Measured properties

formula & method & unit cell \\
\hline
InN (P63mc, film) & experiment & c = 5.73 Å \\
RhSn4 (I41/acd, 295 K) & experiment & c = 22.8 Å \\
C8H5FeNO2S (P-1, 100 K) & experiment & 12.48 Å³ per atom \\
Bi2Se3 (R-3m, film, 10 layers) & experiment & a = 4.17 Å, c = 28.56 Å \\
Li4SnSe4 (Pnma, 173 K) & experiment & a = 14.931 Å, b = 8.222 Å, c = 6.599 Å, 22.50 Å³ per atom \\
Cs2K2TeO5 (P42/mnm) & experiment & a = 9.162 Å, c = 9.592 Å, 20.13 Å³ per atom \\
Sr2VO4 (I4/mmm, powder, 20 K) & experiment & a = 3.827 Å, c = 12.548 Å \\
DyH3O3 (P63/m) & experiment & a = 6.286 Å, c = 3.577 Å, 8.74 Å³ per atom \\
Fe2.397Mn0.588O4 (Fd-3m) & experiment & a = 8.472 Å \\
C24H20BNa (I-42m, 295 K) & experiment & a = 11.477 Å, c = 7.441 Å, 10.65 Å³ per atom \\
V2P4S13 (P-1) & experiment & 23.14 Å³ per atom \\
BN3Cl2 (P21/c) & experiment & 18.56 Å³ per atom \\